Energy gap
- SrZn₂P₂: 1.7 eV
- P₃Pd₇: 0 eV
- TlBiP₂Se₆: 1.23 eV
- KEuPSe₄: 1.88 eV
- Pb₃P₂S₈: 2.4 eV
- lithium cobalt phosphate (LiCoPO₄): 4.6 eV